{"formula": "RbTaO3 (Amm2, powder): Temperature of the polar (ferroelectric-type) structural transition from cubic Pm-3m (above) to tetragonal P4mm (below), on cooling", "source": "experimental", "value [K]": 270}
{"formula": "Cr2CdS4 (Fd-3m): Curie temperature of CdCr2S4: the Cr spins order ferromagnetically (parallel) below it and are paramagnetic above it", "source": "experimental", "value [K]": 84.5}
{"formula": "VCoSb (F-43m): Curie temperature of VCoSb, below which it orders ferromagnetically", "source": "experimental", "value [K]": 58}
{"formula": "TaSe2 (P-3m1): Superconducting ordering temperature (resistive onset) of 1T-TaSe1.4Te0.6, with 30% of the Se replaced by Te, the highest in the 1T-TaSe2-xTex series; zero resistance is reached at 1.6 K", "source": "experimental", "value [K]": 2.5}
{"formula": "Nb3Al (Pm-3n, polycrystal): Superconducting transition temperature of A15 Nb3Al with 4% of the Al replaced by Sn; Tc first rises and then falls as Sn replaces 0 to 10% of the Al, and this is its highest value", "source": "experimental", "value [K]": 17.6}
{"formula": "La2CoPtO6 (P21/c, powder, P21/n setting): Néel temperature of La2CoPtO6, below which the Co spins order antiferromagnetically with propagation vector (-1/2, 0, 1/2) in the P21/n setting", "source": "experimental", "value [K]": 28}
{"formula": "Nb3Sn (Pm-3n, film): Superconducting transition temperature of a Nb3Sn film containing 1.5 at% Ga (replacing Sn), slightly above the 17.8 K of the Ga-free film of the same study", "source": "experimental", "value [K]": 18}
{"formula": "TiAlCo2 (Fm-3m, polycrystal): Ferromagnetic Curie temperature of Co2TiAl with 75% of the Ti replaced by Cr (Co2Ti0.25Cr0.75Al), up from about 120 K reported for pure Co2TiAl", "source": "experimental", "value [K]": 410}